MnCdTe₂ exhibits a band gap of 2.1 eV.

K₂Cd₃Te₄ exhibits a band gap of approximately 2.26 eV.

For Zn0.11Cd0.89Se, E_g = 1.82 eV.

Cs₂CdGe₃S₈'s band gap is about 3.38 eV.

Consider K₂CdSnS₄, which has a band gap of approximately 2.2 eV.

The band gap of Cs₂CdGe₃Se₈ is around 2.49 eV.